The energy gap of Hf5Re24 is 0 eV, as it is metallic. The energy gap of Cs2HgSe2(H2O)2 (2.4 eV) is narrower than that of InOOH (3.7 eV). The energy gap of Ba1.724H2.447Cl is around 3.1 eV.